ScNb(PbO₃)₂ ($E_g$ = 3.2 eV) is a wide-gap material. What is the band gap of NbPbS₃? It has none, as it is a metal. The accepted value for the band gap of GdNbO₄ is 4.93 eV. Hf0.75Nb0.25 has a band gap of 0 eV. It is a metal. For Nb₃Pb, the band gap is zero. FeNbO₄ is a semiconductor whose band gap is approximately 2.05 eV.